Bi2Fe4O9 ($E_g$ = 2.1 eV) is a semiconductor. The conduction band of barium calcium tungsten oxide lies approximately 3.6 eV above its valence band.